Values from experiment

Researchers measured Ba3BiIr2O9 (C2/c) and found that its unit cell is 15.2 Å³ per atom.

When ScVO3 (Pnma, 295 K) is measured, the unit cell is a = 5.4 Å, b = 7.5 Å, c = 5.07 Å.

When Rb2TaAgS4 (Fddd) is measured, the unit cell is a = 5.95 Å, b = 13.56 Å, c = 23.5 Å, 29.6 Å³ per atom.

Researchers measured Ba2La2Ni(TeO6)2 (R-3, powder, 12 K) and found that its unit cell is c = 27.47 Å.

Researchers measured H4CN2O (P-421m, 293 K) and found that its unit cell is a = 5.58 Å, c = 4.69 Å, 9.1 Å³ per atom.

Researchers measured TiCl3 (P3112) and found that its unit cell is a = 6.14 Å, c = 17.4 Å, 23.7 Å³ per atom.

Researchers measured C4F12O5Sb2 (Cc) and found that its unit cell is a = 12.32 Å, b = 13.87 Å, c = 9.44 Å.

Researchers measured CsCuFeF6 (Fd-3m) and found that its unit cell is a = 10.38 Å.

Researchers measured Pd0.90Al0.10 (Fm-3m) and found that its unit cell is a = 3.87 Å.

When Ba3LiIr2O9 (P63/mmc) is measured, the unit cell is a = 5.78 Å, c = 14.3 Å, 13.8 Å³ per atom.

Researchers measured Se (P21/c, 150 K) and found that its unit cell is 29.3 Å³ per atom.

When PH3O4 (P212121, 295 K) is measured, the unit cell is a = 4.6 Å, b = 8.46 Å, c = 14.33 Å, 8.7 Å³ per atom.